Take the band gap of Tl₂TeI₆ to be approximately 1.47 eV. It takes around 1.02 eV to lift an electron across the band gap of cesium titanium(IV) iodide (Cs₂TiI₆).